The band gap is 0.56 eV for Ga0.832In0.168As0.134Sb0.866, 1.95 eV for BaGa2SnSe6, 1.49 eV for Al0.8Ga0.2Sb, 0.58 eV for Ga0.877In0.123As0.112Sb0.888, 2.34 eV for Zn0.9Mn0.1Ga2Se4, 2.05 eV for GaSe, 2.73 eV for InGaS3, 0 eV for AuGa2, 2.35 eV for Ga4Pb4GeS12 and 0.42 eV for RuGa2.